What is the band gap of lutetium orthovanadate (LuVO4)? It is around 3.8 eV.

LuAu is a metal, with no band gap.

Another example is lutetium gallium garnet, with a band gap of 5.53 eV.

With a band gap of around 1.6 eV, lutetium nitride is a semiconductor.